The valence and conduction bands of ZnCd₂Se₃ are separated by about 1.99 eV. The valence and conduction bands of Cd0.277Hg0.723Te are separated by 0.2 eV. Going from CdSb to CdYb₂S₄, the energy gap rises from 0.45 eV to 2.5 eV. CdTm₂S₄ exhibits an energy gap of around 2.4 eV. For Cu₂CdGeSe₄, E_g = 1.2 eV.